Table 8. Band gap of some solids
Material	Eg (eV)
Cu3GdS3	1.62
CsCdGdSe3	2.6
gadolinium sesquisulfide	2.55
Ba2GdInSe5	2.24